Reported measurements

Si3Pt2 (P63/mmc, roughly, the onset of a transition complete below 3.6 K, on a film) | measured | superconducting temperature 4.2 K
Nb3Si (Pm-3n, on a sample that was 50–70% A15 phase) | measured | superconducting temperature 18 K